The band gap is 0 eV for Os₃Th₇ and 0.1 eV for NaOsO₃.